By experiment, one obtains for Pt (Fm-3m, 298 K) a linear thermal expansion coefficient of 8.8 10⁻⁶/K.